AgIn₅S₈ is a semiconductor. Its band gap is 1.8 eV. Hg₅In₂Te₈ is a semiconductor whose band gap is 0.7 eV. Another example is Nd₄InSbS₉, with a band gap of approximately 2.12 eV. Potassium hexaiodotellurate(IV) (K₂TeI₆) exhibits a band gap of 1.38 eV.